SrGa₂S₄'s gap is around 4.4 eV. Sr₂MgWO₆'s gap is 3.6 eV.